InAs0.81P0.19 is a semiconductor whose band gap is 0.56 eV. Cs₂FeP₂Se₆ has a band gap of around 2.02 eV. How wide is the band gap in Pb₂P₂S₆? It's 2.57 eV. Take the band gap of BP to be 2.0 eV. Na₃InP₂ exhibits a band gap of 1.37 eV. ZnSnP₁₄ is a semiconductor with a band gap of 1.6 eV.